The forbidden gap of IrCr3 is 0 eV, as it is metallic. What is the forbidden gap of Cr3Ru? It has none, as it is a metal. What is the forbidden gap of CeCrB4? It has none, as it is a metal. With a forbidden gap of about 2.63 eV, BaCrO4 is a semiconductor. Cr2N has a forbidden gap of 0 eV. It is a metal. SrCrO4 is characterized by a forbidden gap of 2.44 eV.